Table 6. Forbidden gap of some solids
Material	$E_g$ (eV)
Cs3Bi2I6Cl3	2.07
CsHgSbSe3	1.65
Cs2HgGe3S8	3.27
Cs(SbS2)2	2.05
cesium antimony bromide	2.36
Cs2InP2S7	3.24
Cs4PbCl6	4.37
CsNiI3	1.47
Cs2TiAg2S4	2.44
CsInTe2	2.16